The conduction band of Rb2AgPS4 lies about 2.6 eV above its valence band. Another example is iron diphosphide (FeP2), with a band gap of approximately 0.37 eV. How wide is the band gap in magnesium phosphide (Mg3P2)? It's around 1.6 eV. LaCo2P2 has no band gap: it is a metal. For La6Ni6P17, the band gap is zero. NaGe3P3 is a semiconductor. Its band gap is around 2.06 eV.